With a bandgap of 2.41 eV, Cd₂Hg₂Br₂S₂ is a semiconductor. Cd₄HgTe₅ has a 1.05 eV bandgap. The bandgap in Hg0.316Cd0.684Se amounts to around 1.03 eV. $E_g$(CsHgBr₃) = 3.0 eV.